Experimental results

compound & method & magnetic order \\
\hline
Cr2Si2Th (I4/mmm, at 1.5 K, by neutron diffraction, on a powder) & experiment & antiferromagnetic \\